Measured properties

composition, source, Debye temperature [K]
"Al2Mo3C (P4132, from the low-temperature heat capacity, on a polycrystal)", experimental, 338
"Ag5Pb2O6 (P-31m, hexagonal layered, Kagome silver layers, calorimetric)", experimental, 186
"Mg3Sb0.995Bi0.995Te0.01 (P-3m1, calorimetric)", experimental, 199
"ZrCoSb (F-43m, polycrystal, elastic)", experimental, 392
"Pu (C2/m, with moduli extrapolated to 0 K from high temperatures, from the elastic moduli, on a polycrystal)", experimental, 138
"ZnCu (Pm-3m, calorimetric)", experimental, 291
U (Cmcm), experimental, 248
"RbCoF3 (Pm-3m, elastic, 295 K)", experimental, 397
"Fe81.3Ga18.7 (Im-3m, elastic)", experimental, 386
"LaIrGe3 (I4mm, powder, BaNiSn3-type tetragonal, calorimetric)", experimental, 250
"FeNi (Fm-3m, elastic)", experimental, 419
"BiPt (P63/mmc, from the low-temperature heat capacity, on a single crystal)", experimental, 158
"TiB1.97 (P6/mmm, elastic)", experimental, 1217
"CoF2 (P42/mnm, elastic)", experimental, 428
"GeTe (R3m, ceramic, rhombohedral, elastic, 300 K)", experimental, 215.3
"Nb4.77Te4 (I4/m, calorimetric)", experimental, 259
"LiNiPO4 (Pnma, elastic)", experimental, 645
"LiC6 (P6/mmm, calorimetric)", experimental, 590
"LaCoAsO (P4/nmm, polycrystal, calorimetric)", experimental, 342
"ZrOs2 (P63/mmc, polycrystal, calorimetric)", experimental, 346
"YbMnSb2 (P4/nmm, tetragonal layered, calorimetric)", experimental, 204
"Li3Zn2SbO6 (C2/m, polycrystal, calorimetric)", experimental, 515
"LaCrGe3 (P63/mmc, polycrystal, calorimetric)", experimental, 253
"SiO2 (P42/mnm, elastic)", experimental, 1183
"Re0.65Mo0.35 (P42/mnm, calorimetric)", experimental, 391.1
"CaAl2SiO6 (C2/c, calorimetric)", experimental, 820
"LaCuGe (P6/mmm, calorimetric)", experimental, 231
"La5AgPb3 (P63/mcm, calorimetric)", experimental, 158.3
"ReO2 (Pbcn, by low-temperature heat capacity, on a single crystal)", experimental, 560
"YInCu4 (F-43m, calorimetric)", experimental, 330
"Na2Fe2Se2O (I4/mmm, polycrystal, calorimetric)", experimental, 277
"Ba(CoP)2 (I4/mmm, calorimetric)", experimental, 354